InCuSnS4 is known to have an energy gap of 1.52 eV. Take the energy gap of In3As2P to be about 0.7 eV. Another example is Sr2TaInO6, with an energy gap of around 3.84 eV. The valence and conduction bands of GaInO3 are separated by approximately 3.3 eV. For Cu0.68Ag0.3InTe2, the energy gap is around 0.9 eV. What is the energy gap of Ce3PdIn11? It has none, as it is a metal. The energy gap is 3.9 eV in sodium indate (NaInO2), against 1.37 eV in Na3InP2. Another example is In0.8Ga1.2HgSe4, with an energy gap of 1.89 eV. InGaS3 is a semiconductor whose energy gap is 2.73 eV.